Experimental results

By experiment, one obtains for CdO (Fm-3m) an electronic permittivity of 5.4.
By experiment, one obtains for TlBr (Pm-3m, 290 K) an electronic permittivity of 5.34.